Take the band gap of Cu2SrGeS4 to be 2.8 eV.

Cu2SiS3 (E_g = 2.56 eV) is a semiconductor.

What is the band gap of Tl2SiS3? It is approximately 2.6 eV.

With a band gap of 0.15 eV, NiS is a narrow-gap material.

For Ga4SnS7, E_g = 3.1 eV.

Rb3Ta2AsS11 has a band gap of 2.21 eV.